Task: give the experimental result for ScNi (Pm-3m).
Answer: unit cell a = 3.171 Å, 15.94 Å³ per atom